Ti5S
Bandgap: 0 eV

TiS3
Bandgap: 1.07 eV

Re24Ti5
Bandgap: 0 eV

Rb1.54Cu0.77Ti7.23O16
Bandgap: 2.35 eV

Bi4Ti3O12
Bandgap: 3.1 eV

TiOBr
Bandgap: 1.65 eV

Ti2In5
Bandgap: 0 eV

Sr0.95Ti0.95Cu0.05O3
Bandgap: 3.27 eV

Dy4Ti(SeO)4
Bandgap: 0.31 eV

Na2Ti6O13
Bandgap: 3.5 eV